Take the gap of TmSbPd to be 0.09 eV. PdSi is a metallic conductor, and has no gap.